HS3N (Pnma) | measured | unit cell a = 7.87 Å, b = 12.86 Å, c = 7.39 Å, 18.7 Å³ per atom
Sr2MnGaO5 (Ima2) | measured | unit cell a = 16.19 Å, b = 5.51 Å, c = 5.37 Å, 13.3 Å³ per atom
MnFe2Al (Fm-3m, polycrystal, 295 K) | measured | unit cell a = 5.84 Å
Ho2Ti2O7 (Fd-3m) | measured | unit cell a = 10.11 Å
Ba0.73Eu0.27Ge3Pt (I4mm, 293 K) | measured | unit cell a = 4.54 Å, c = 10.18 Å
HfGa3 (I4/mmm) | measured | unit cell a = 3.88 Å, c = 9.03 Å, 17.0 Å³ per atom
NdNi4B (P6/mmm) | measured | unit cell a = 5.04 Å, c = 6.94 Å, 12.7 Å³ per atom
Cu2CoSnS2Se2 (I-42m, stannite) | measured | unit cell a = 5.53 Å, c = 11.06 Å